E_g(ZrV2O7) = 2.05 eV. It takes 3.5 eV to lift an electron across the band gap of SrBiClO2. Li2SrTa2O7 (E_g = 3.9 eV) is a wide-gap material. The valence and conduction bands of Na2W4O13 are separated by about 3.1 eV. For Gd2SeO2, E_g = 3.6 eV. Cu2WO4 has a band gap of 1.97 eV. The conduction band of MgBi2O6 lies approximately 1.8 eV above its valence band. For Ag2Mo3Te3O16, the band gap is 2.85 eV. What is the band gap of AgInO2? It is around 1.92 eV. The valence and conduction bands of Lu2SiO5 are separated by around 6.6 eV.